Another example is Rb6Ta4S25, with a gap of about 2.35 eV. The gap of RbTaN2 is 2.5 eV. Ta0.5Hf0.5N0.5O1.5 is a semiconductor whose gap is approximately 2.27 eV. FeTa3S6 is a metal ($E_g$ = 0 eV).